Laboratory data

As measured, C18H12CoN2S2 (P21/c, 245 K) is found to have a unit cell of 10.2 Å³ per atom.